CsBa2Nb3O10's bandgap is 3.25 eV.

The conduction band of Ba5Ta4O15 lies approximately 3.9 eV above its valence band.

How wide is the bandgap in BaZrO3? It's about 5.3 eV.

BaSnS2 is a semiconductor with a bandgap of approximately 2.4 eV.

The bandgap of BaFe2Se3 is 0.25 eV.

With a bandgap of around 2.3 eV, BaCu2S2 is a semiconductor.